composition & method & Debye temperature [K] \\
\hline
Ta4Pd3Te16 (C2/m, monoclinic layered, calorimetric) & experiment & 159.1 \\